Consider SiO₂, which has a forbidden gap of approximately 9.0 eV.

CuBi₂O₄'s forbidden gap is around 1.75 eV.

For Ba₃Sc₂Cu₂S₂O₅, $E_g$ = 3.27 eV.

It takes 4.1 eV to lift an electron across the forbidden gap of Li₂WO₄.

It takes 3.2 eV to lift an electron across the forbidden gap of SrTiO₃.

CaMnGe₂O₆ is known to have a forbidden gap of 3.44 eV.